ErB4Rh4 has no bandgap: it is a metal.

Rh2Y3 is metallic, so its bandgap is 0 eV.

For rhodium diselenide, the bandgap is about 0.6 eV.

For HfRh, the bandgap is zero.

Ce5Rh4 is metallic, so its bandgap is 0 eV.

What is the bandgap of BiRh? It has none, as it is a metal.